Rb2ZrCl4Br2 is characterized by a band gap of 3.78 eV. What is the band gap of RbCuZrSe3? It is approximately 0.95 eV. The band gap of RbEuAsS3 is approximately 2.0 eV. Rb2SnCl6 has a 4.42 eV band gap.